Band-gap energy
- UCu2Sn: 0 eV
- NaCu2O2: 2.25 eV
- CuWO4: 2.3 eV
- Hf3Co(CuS4)2: 0.22 eV
- BaCeCuS3: 1.8 eV
- Sr2InO3CuS: 2.29 eV